It takes 0.93 eV to lift an electron across the band gap of Zn3As2. LaRh2As2 is a metal ($E_g$ = 0 eV). Cu3AsSe4 (I-42m) has a 0.88 eV band gap. It takes approximately 2.0 eV to lift an electron across the band gap of Ag3AsS3. Going from Ga0.938In0.062As0.059Sb0.941 to LaOMnAs, the band gap rises from 0.64 eV to 1.07 eV. In0.821Ga0.179As ($E_g$ = 0.54 eV) is a semiconductor. Take the band gap of NaSnAsS4 to be 2.17 eV. Hg3AsSe4I exhibits a band gap of approximately 2.13 eV. Ga0.6In0.4As has a 0.9 eV band gap.